The band gap in Hg₃Te₂Cl₂ amounts to 2.63 eV.

With a band gap of 2.37 eV, HgI is a semiconductor.

HgCr₂S₄ is a semiconductor. Its band gap is 1.4 eV.

With a band gap of 1.55 eV, Rb₂Hg₆S₇ is a semiconductor.